compound, source, value [Sr fraction remaining on the A site]
"SrTaNO2 (I4/mcm, powder, 300 K): Approximate Sr fraction left (0.2, so 80% of Sr replaced by Ba) at which adding Ba to SrTaO2N turns the slightly tetragonal lattice with two-dimensional O/N chain order into a cubic one with three-dimensional chains; samples with Sr fraction 0.4 to 1 are tetragonal, those with 0 to 0.2 cubic", measured, 0.2